B4.3C
Bandgap: 2.09 eV

osmium diboride
Bandgap: 0 eV

B (β-rhombohedral)
Bandgap: 1.56 eV

B2Ir3Th
Bandgap: 0 eV

Cd12Ge17B8O58
Bandgap: 4.27 eV

dicobalt boride
Bandgap: 0 eV

Ba2Ca(BO2)6
Bandgap: 6.97 eV

diboron trisulfide (B2S3)
Bandgap: 3.7 eV

Cr3B4
Bandgap: 0 eV

iron monoboride (FeB)
Bandgap: 0 eV